For GeIrTi, the band gap is zero.

Li2TiTeO6 exhibits a band gap of about 3.67 eV.

Another example is Ti3N4, with a band gap of around 0.93 eV.

Ti2GeC has a band gap of 0 eV. It is a metal.